Gap
- CsSnI2Br: 1.4 eV
- CsSnCl1.5Br1.5: 2.26 eV
- Cs3Bi2Br4.48Cl4.52: 2.78 eV
- mercury(II) bromide (HgBr2): 3.6 eV
- BiI0.3Br0.7: 0.2 eV
- Bi2BrIO2: 1.86 eV